The band gap of CFe2Si2Y2 is 0 eV, as it is metallic. The accepted value for the band gap of MnCN2 is 3.4 eV. The band gap of Cr23C6 is 0 eV, as it is metallic. C2RhU2 is a metal ($E_g$ = 0 eV).